The band gap is 9.3 eV for xenon (Xe), 2.8 eV for yttrium iron garnet (Y3Fe5O12), 0 eV for YCo9Si4, 0 eV for Tl3Y, 2.54 eV for CsCdYSe3 and 0 eV for Y2Co17.